formula	unit cell (experimental)
KThCuS3 (Cmcm)	a = 4.08 Å, b = 13.86 Å, c = 10.54 Å
SrZnO2 (Pnma)	a = 5.84 Å, b = 3.35 Å, c = 11.37 Å, 13.9 Å³ per atom
ScS (Fm-3m)	a = 5.17 Å, 17.2 Å³ per atom
Ba4SmRu3O12 (C2/m, powder)	a = 10.21 Å, b = 5.9 Å, c = 29.34 Å
ZrVF6 (Fm-3m)	a = 8.12 Å, 16.7 Å³ per atom
Cu2WSe4 (I-42m, powder)	a = 5.56 Å, c = 10.69 Å
Ga (C2/c, 248.15 K)	a = 2.77 Å, b = 8.05 Å, c = 3.33 Å
Nb1.084Ru0.916 (P4/mmm, 295 K)	c = 3.31 Å
C16H20Cl2FeMnN6O2 (P-1, 298 K)	10.3 Å³ per atom
CsLiSO4 (Pnma)	a = 8.81 Å, b = 5.45 Å, c = 9.44 Å, 16.2 Å³ per atom
YCo9Si4 (I4/mcm, 295 K)	c = 11.49 Å
YbZn2 (Imma)	a = 4.57 Å, b = 7.33 Å, c = 7.57 Å, 21.1 Å³ per atom
VAgHgO4 (C2, 293 K)	14.0 Å³ per atom
KLi3Si12Sn2O30 (P6/mcc)	a = 10 Å, c = 14.26 Å, 12.9 Å³ per atom
CoSb3 (Im-3, ceramic, skutterudite)	a = 9.04 Å
Mn2.96Sn1.04 (P63/mmc, film, 40 nm, (0001) face)	a = 5.7 Å, c = 4.53 Å